It takes 2.1 eV to lift an electron across the band gap of Na3VS4. With a band gap of approximately 3.67 eV, ZnS is a wide-gap material. Take the band gap of Y6Si2.5S14 to be 2.4 eV. Ag2CdGeS4 is a semiconductor whose band gap is 2.32 eV.